$E_g$(Zn5In2S8) = 2.84 eV.

What is the band gap of S? It is around 2.6 eV.

The band gap is 0.98 eV in La0.92Bi1.08S3, against 0.95 eV in Ba2FeSbS5.

It takes about 2.5 eV to lift an electron across the band gap of As4S4.

Co9S8 has a band gap of 0 eV. It is a metal.